The band gap of NbRe is 0 eV, as it is metallic. The accepted value for the band gap of Nb2Sn2O7 is around 2.3 eV. K4Nb6O17 is known to have a band gap of around 3.3 eV. Going from Na6Cd7S10 to Na2ZnSnS4, the band gap rises from 2.62 eV to 3.1 eV. BiNa is a metal (Eg = 0 eV).